Band gap
- Li2CoSn3S8: 1.36 eV
- YCo2: 0 eV
- CoTa2O6: 3.22 eV
- UCoGa5: 0 eV
- Co4Sc5Si10: 0 eV
- MnFeCoGe: 0 eV
- BiCoO3: 1.7 eV
- EuCo2P2: 0 eV
- CrSb: 0 eV
- HgCr2Se4: 0.84 eV